What is the bandgap of Cr₂GaC? It has none, as it is a metal. Cr is metallic, so its bandgap is 0 eV. SrCr₂As₂ is a metal, with no bandgap. DyCrO₃ (Eg = 3.28 eV) is a wide-gap material. With a bandgap of around 3.1 eV, NdCrO₃ is a wide-gap material. How wide is the bandgap in CrVO₄? It's around 2.6 eV.